Nickel monoxide (NiO) possesses a bandgap of around 3.85 eV. Ba0.75Sr1.25ZnWO6 has a bandgap of approximately 3.58 eV. Pr4Se3O4 possesses a bandgap of about 1.87 eV. Strontium orthoplumbate (Sr2PbO4) is a semiconductor whose bandgap is 1.75 eV. How wide is the bandgap in tin(IV) oxide? It's around 3.6 eV. Copper cobaltite is a semiconductor with a bandgap of about 1.38 eV. TiO2 (rutile) has a wider bandgap (3.0 eV) than strontium chromate(VI) (SrCrO4) (2.44 eV). Rubidium lanthanum tantalate (RbLaTa2O7) has a wider bandgap (3.88 eV) than La3Ir3O11 (0.06 eV).